The gap is 2.35 eV for Cu3TaSe4, 0.53 eV for CuFeS2, 0 eV for MnCuSb and 1.4 eV for Ca3Cu2O4Cl2.